As measured, Se (P3221, film) is found to have a highest zone-centre phonon of 235 cm⁻¹.

CsAuC2 (P4/mmm, powder) was studied experimentally, and its highest zone-centre phonon equals 1993 cm⁻¹.

As measured, Mg1.76Fe0.24SiO4 (Pnma, 293 K) is found to have a highest zone-centre phonon of 973 cm⁻¹.

SrLiTa2HO7 (Ama2, powder) was studied experimentally, and its highest zone-centre phonon equals 3495 cm⁻¹.

Cs2AgBiBr6 (Fm-3m, by Raman spectroscopy, on a single crystal) was studied experimentally, and its highest zone-centre phonon equals 177 cm⁻¹.

As measured, GaP (F-43m, zincblende) is found to have a highest zone-centre phonon of 365 cm⁻¹.

As measured, FeGa3 (P42/mnm, tetragonal, 300 K) is found to have a highest zone-centre phonon of 332.5 cm⁻¹.

As measured, InP0.64Sb0.36 (F-43m) is found to have a highest zone-centre phonon of 295 cm⁻¹.

As measured, ZnAs2O4 (P21/c, monoclinic leiteite) is found to have a highest zone-centre phonon of 807 cm⁻¹.

As measured, PbSO4 (Pnma) is found to have a highest zone-centre phonon of 1157 cm⁻¹.

WP2 (Cmc21) was studied experimentally, and its highest zone-centre phonon equals 550 cm⁻¹.

MgScAlO4 (R-3m) was studied experimentally, and its highest zone-centre phonon equals 840 cm⁻¹.

As measured, Ba2CaTeO6 (Fm-3m, powder) is found to have a highest zone-centre phonon of 748 cm⁻¹.

As measured, Ge0.902Sn0.098 (Fd-3m, diamond-type random alloy, 300 K) is found to have a highest zone-centre phonon of 292.4 cm⁻¹.

Cs2AgInCl6 (Fm-3m, powder) was studied experimentally, and its highest zone-centre phonon equals 298 cm⁻¹.

As measured, Ca2CoWO6 (P21/c, powder) is found to have a highest zone-centre phonon of 825 cm⁻¹.